Values from experiment

Researchers measured NbO2F (Pm-3m, diffuse reflectance) and found that its band gap is 3.1 eV.
When TiO2 (P42/mnm, film, optical reflectivity edge) is measured, the band gap is 3.2 eV.
When CdBiBrO2 (I4/mmm, diffuse reflectance) is measured, the band gap is 2.8 eV.
Researchers measured Cr2O3 (R-3c, film, corundum, UV-Vis-IR absorption, 300 K) and found that its band gap is 3.0 eV.